The band gap is 0 eV for UPd₂Sn, 0.05 eV for LaPdBi, 0 eV for CePd₂Al, 0 eV for AsPd₂, 0 eV for ScPdGe and 0 eV for Pd1.5Te2.